Some typical values of the energy gap are 0 eV for UCoSn and 1.36 eV for Li2CoSn3S8.